What is the band gap of Ca3V2O8? It is 3.55 eV. Take the band gap of CaNbO2N to be around 2.0 eV. How wide is the band gap in Sr2CaTeO6? It's 3.75 eV. For LiCaAlF6, E_g = 12.65 eV. With a band gap of 0.34 eV, CaIrO3 is a narrow-gap material. It takes 3.9 eV to lift an electron across the band gap of Ca2.5Sr0.5Ti2O7.